The bandgap of SnSe2 is around 1.0 eV.

HfNiSn exhibits a bandgap of approximately 0.49 eV.

Pd3Sn2 has no bandgap: it is a metal.

Sn1.03Te is a narrow-gap material with a bandgap of approximately 0.21 eV.